HfSiS is metallic, so its band gap is 0 eV. Another example is HfS0.51Se1.49, with a band gap of 1.35 eV. H2 is an insulator whose band gap is about 15.0 eV. C14H10 has a band gap of around 3.9 eV.